Laboratory data

compound & method & unit cell \\
\hline
Co2.334Ni0.666Sn2S2 (R-3m) & experiment & a = 5.385 Å, c = 13.193 Å \\
BaUO4 (Pbcm) & experiment & a = 5.76 Å, b = 8.14 Å, c = 8.23 Å \\
BaB2O4 (R3c, 98 K) & experiment & a = 12.576 Å, c = 12.645 Å, 13.75 Å³ per atom \\
K9Ni2O7 (P213) & experiment & a = 10.91 Å, 18.04 Å³ per atom \\
Y0.9Gd0.1Fe2H4.8 (Pmn21, powder, O, orthorhombic distorted C15 hydride, 300 K) & experiment & a = 5.442 Å, b = 5.852 Å, c = 8.085 Å \\
HfNiSn (F-43m) & experiment & a = 6.083 Å \\
Fe2SiO4 (Pnma) & experiment & a = 10.479 Å, b = 6.087 Å, c = 4.819 Å, 10.98 Å³ per atom \\
MgAu (Pm-3m) & experiment & a = 3.259 Å, 17.31 Å³ per atom \\
Mn0.5Fe0.5Al2O4 (Fd-3m, 295 K) & experiment & a = 8.181 Å \\
AgBi3S5 (C2/m, 293 K) & experiment & 24.56 Å³ per atom \\
CdH4C4(NCl)2 (C2/m, 295 K) & experiment & a = 11.962 Å, b = 7.571 Å \\
In2O3 (R-3c) & experiment & a = 5.487 Å, c = 14.51 Å, 12.61 Å³ per atom \\